Al8Fe4Np has a band gap of 0 eV. It is a metal. Take the band gap of iron oxychloride (FeOCl) to be 1.9 eV. CeFeGe3 is a metal, with no band gap. YbFe4Sb12 is a metallic conductor, and has no band gap. For PrFe4P12, the band gap is zero. Ca3Fe2Cl2O5 is known to have a band gap of 2.08 eV. Eg(AgFeSe2) = 0.23 eV. The conduction band of iron tetraphosphide (FeP4) lies approximately 0.32 eV above its valence band. The band gap of SrFe4As12 is 0 eV, as it is metallic. Calcium ferrite (CaFe2O4) has a band gap of 1.9 eV.